PuPt2 has a bandgap of 0 eV. It is a metal. Pu has no bandgap: it is a metal. PuB2C has a bandgap of 0 eV. It is a metal. PuS's bandgap is approximately 0.24 eV. PuP has a bandgap of 0 eV. It is a metal. Another example is Pu2TeO2, with a bandgap of around 0.65 eV.